The accepted value for the bandgap of BiYWO₆ is approximately 2.71 eV. Tungsten carbide has no bandgap: it is a metal. Pentatungsten trisilicide is a metal, with no bandgap. How wide is the bandgap in ScV0.2P0.8O4? It's 4.18 eV. RbV₃Sb₅ is metallic, so its bandgap is 0 eV. Consider cesium vanadium trioxide (CsVO₃), which has a bandgap of around 3.1 eV.